Y2Fe14B has no band gap: it is a metal. Take the band gap of BP to be 2.0 eV. YCo3B2 is a metal (Eg = 0 eV). Going from B4.3C to Fe2B2O5, the band gap rises from 2.09 eV to 3.6 eV. The band gap of W5SiB2 is 0 eV, as it is metallic.